Reported measurements

AlN (Fm-3m, film): Slope of the direct optical gap of rock-salt Cr1-xAlxN against Al fraction x, from a linear fit over x = 0 to 0.75 (100% to 25% Cr on the metal sites); positive means the gap widens with Al, so replacing Al by Cr narrows it | measured | value 2.81 eV per unit Al fraction x
AlP (F-43m, 300 K): Slope of the direct-gap cathodoluminescence peak of In1-xAlxP with Al fraction x (hv = 1.34 + 2.23x eV), seen for x from 0 to almost 0.5. Positive means the direct gap rises with Al, so it falls as In replaces Al. This is not the indirect gap of Al-rich alloys | measured | value 2.23 eV per unit Al fraction x